CH6BF4N3 ($E_g$ = 6.42 eV) is an insulator.

The valence and conduction bands of AgCNO are separated by approximately 4.0 eV.